Take the bandgap of Zr3N4 (I-43d) to be about 1.6 eV. It takes about 6.4 eV to lift an electron across the bandgap of LiSi2N3. Take the bandgap of AgCNO to be about 4.0 eV. For C4H10N2O4, the bandgap is 5.1 eV.